Nb21S8
Band gap: 0 eV

Cu3NbS3.4Se0.6
Band gap: 2.44 eV

Cs2Ga2S5
Band gap: 2.91 eV

Rb2Hg6S7
Band gap: 1.55 eV

SrY2S4
Band gap: 3.1 eV

KBa2SnS4Cl
Band gap: 2.3 eV